Measured properties

composition, source, value [degrees]
"Zr(MnGe)6 (P6/mmm, powder, 2 K): Approximate cone half-angle (tilt of the Mn moments away from the c axis) at 2 K in the double-cone antiferromagnetic state; the moments lie along c above about 50 K", experimental, 6
"Sb2Te (P-3m1, powder): Cell angle beta of Sb2Te-type Sb70Te30 with 7.5 at.% Sn, up from 90 degrees without Sn, as the dopant slightly shears the trigonal cell (refined in C2/m)", experimental, 90.14
"SiO2 (P3221): Tilt angle of the SiO4 tetrahedra about the twofold axes in alpha-quartz under 61.4 kbar of hydrostatic compression (Grimm-Dorner angle, zero in beta-quartz; more negative means more tilted); it is -16.37 degrees at 1 atm", experimental, -23.47
"C22H12S2 (P21, powder): Size of the change in the monoclinic angle β of DNTT between ambient pressure and about 2 GPa of hydrostatic pressure (approximate magnitude only, the text gives no sign; no phase transition in this range)", experimental, 10